Measured properties

Task: give the experimental result for Re (P63/mmc, roughly).
Answer: superconducting temperature 1.7 K

Q: What superconducting temperature has been measured for TiRuP (P-62m, the onset of the transition, by ac magnetic susceptibility, on an arc-melted polycrystal)?
A: 1.33 K.

Q: What superconducting temperature has been measured for Ir2Si2Th (P4/nmm, by magnetisation, resistivity and heat capacity)?
A: 2 K.

Q: What superconducting temperature has been measured for NbSn2 (Fddd)?
A: 2.68 K.

Task: give the experimental result for NbC (Fm-3m, by magnetic susceptibility, on a single crystal).
Answer: superconducting temperature 11.5 K

Q: What superconducting temperature has been measured for PdTe (P63/mmc, roughly, by specific heat, on a single crystal)?
A: 4.25 K.

Q: What superconducting temperature has been measured for Bi (R-3m, by magnetic susceptibility, on a single crystal)?
A: 0.00053 K.

Task: give the experimental result for NbSi2 (P6222).
Answer: superconducting temperature 0.13 K

Q: What superconducting temperature has been measured for NbRuB (Pmma)?
A: 3.1 K.

Task: give the experimental result for Ge5Ir3Y2 (Ibam, by resistivity, susceptibility and heat capacity, on a polycrystal).
Answer: superconducting temperature 2.5 K

Task: give the experimental result for C2CoTh (Amm2, from the heat capacity, on a polycrystal).
Answer: superconducting temperature 2.53 K

Task: give the experimental result for ScAlAu2 (Fm-3m, from the heat capacity, on a polycrystal).
Answer: superconducting temperature 4.95 K